The bandgap is 8.1 eV for aluminum phosphate, 0 eV for AlNiU, 7.6 eV for strontium hexaaluminate and 0 eV for Pd2HfAl.